Experiments find that Fe61.2Cr15.3Co23.1W0.4 (Im-3m, BCC solid solution (alpha)) has a unit cell of a = 2.87 Å.